NaBi₃O₄Cl₂
Band gap: 3.04 eV

Na0.35K0.65AsSe2
Band gap: 2.01 eV

sodium metavanadate
Band gap: 3.1 eV

NaSn0.5Mn0.5S2
Band gap: 0.7 eV